composition & method & value [eV per % Mn] \\
\hline
HgSe (F-43m, polycrystal, 300 K): Rise of the gap E(Γ6) − E(Γ8) of Hg1-xMnxSe per 1% of Hg replaced by Mn, at 300 K, from a linear fit for x below 0.15 (intercept −0.094 eV at x = 0; a negative gap means inverted bands) & experiment & 0.036 \\